| Material | $E_g$ (eV) |
|---|---|
| PrNi5 | 0 |
| NiAl2O4 | 3.34 |
| ZrNiSn | 0.46 |
| UNiGa | 0 |
| UNi2 | 0 |
| NiO | 3.85 |